For EuIr₂Si₂, the bandgap is zero. What is the bandgap of dieuropium trioxide (Eu₂O₃)? It is about 4.3 eV.